The band gap in K₂Cd₂Te₃ amounts to about 1.93 eV. Consider Cr₂Ge₂Te₆, which has a band gap of approximately 0.6 eV.